Na3CuSnSe4 is characterized by a gap of 2.07 eV. Copper nitride (Cu3N) is a semiconductor whose gap is approximately 1.75 eV. The accepted value for the gap of Cu2PbSiS4 is about 1.69 eV. Eg(TaCuS3) = 1.24 eV. BaCu3InS4 possesses a gap of around 2.02 eV. Copper manganese tin selenide (Cu2MnSnSe4) exhibits a gap of around 0.88 eV.